Table 4. Band gap of some solids
Material	$E_g$ (eV)
Ho	0
Ho4O4Se3	1.34
Lu0.5Ho0.5VO4	3.68
HoNi0.92Sb	0.15
Ho2S3	2.58
HoB6	0